The band gap in zinc rhodium oxide amounts to approximately 2.2 eV.

Cu0.11Li0.89GaO2 exhibits a band gap of approximately 3.0 eV.

The band gap in tetrapotassium hexaniobate amounts to 3.3 eV.

Yttrium iron garnet (Y3Fe5O12) is characterized by a band gap of 2.8 eV.

Ba2MgMoO6 is a semiconductor. Its band gap is 2.7 eV.

For CeClO, E_g = 3.05 eV.

For Bi2O3 (α), E_g = 2.85 eV.

Take the band gap of lead germanate to be around 3.2 eV.

Take the band gap of Li4WO5 to be about 4.0 eV.

Titanium oxyfluoride is known to have a band gap of 2.97 eV.